Reported measurements

Experiment gives Ho3Ga5O12 (Ia-3d, powder, 295 K) a unit cell of a = 12.28 Å.
Experiment gives N2H14CoC4O6Cl2 (P21/c, 120 K) a unit cell of 10.0 Å³ per atom.
Experiment gives Gd2Fe17 (R-3m) a unit cell of a = 8.54 Å, c = 12.43 Å, 13.8 Å³ per atom.
Experiment gives C6HN4F3 (P212121, 110 K) a unit cell of a = 6.33 Å, b = 7.94 Å, c = 14.56 Å, 13.1 Å³ per atom.
Experiments find that C6H6CdN4O4 (P-1, 223 K) has a unit cell of 10.6 Å³ per atom.
Experiments find that BaEu2PtO5 (P-4b2) has a unit cell of a = 6.66 Å, c = 5.9 Å, 14.5 Å³ per atom.
Experiment gives CrMnGaC (P63/mmc, film, 570 nm) a unit cell of a = 2.91 Å, c = 12.55 Å.
Experiment gives C20H20F6O4PS12 (P-1, 293 K) a unit cell of 12.2 Å³ per atom.
Experiments find that ZnSe (F-43m) has a unit cell of a = 5.65 Å, 22.5 Å³ per atom.
Experiment gives Ba3Lu2O5Cl2 (I4/mmm, 200 K) a unit cell of a = 4.34 Å, c = 24.51 Å.
Experiments find that YMg (Pm-3m) has a unit cell of a = 3.8 Å, 27.4 Å³ per atom.
Experiments find that VCr2C2 (Cmcm) has a unit cell of a = 2.85 Å, b = 9.28 Å, c = 7 Å.
Experiments find that ZrHg3 (Pm-3m) has a unit cell of a = 4.37 Å, 20.8 Å³ per atom.
Experiment gives C2H2N2S3O6F6 (C2/c, 120 K) a unit cell of 12.3 Å³ per atom.
Experiments find that FeS (P-62c) has a unit cell of a = 5.97 Å, c = 11.77 Å, 15.1 Å³ per atom.
Experiment gives MgH12C3SO7 (P21/c, 173 K) a unit cell of 9.3 Å³ per atom.
Experiments find that GeP (C2/m) has a unit cell of a = 15.14 Å, b = 3.64 Å, c = 9.19 Å.
Experiments find that Cs3Tb2Br9 (R-3c) has a unit cell of a = 13.54 Å, c = 19.07 Å, 36.0 Å³ per atom.
Experiments find that SrHfN2 (R-3m, powder) has a unit cell of a = 3.34 Å, c = 17.68 Å.
Experiments find that NbSeI (F-43m, 300 K) has a unit cell of a = 10.78 Å.
Experiments find that KBaFeO3 (Cmce) has a unit cell of a = 5.8 Å, b = 11.53 Å, c = 12.78 Å, 17.8 Å³ per atom.
Experiment gives Rh3Pb2Se2 (R-3m) a unit cell of c = 14.44 Å.
Experiments find that YCd2 (P-3m1) has a unit cell of a = 4.88 Å, c = 3.5 Å, 24.1 Å³ per atom.
Experiment gives BaCo2P2O8 (R-3, 298 K) a unit cell of a = 4.86 Å, c = 23.22 Å, 12.2 Å³ per atom.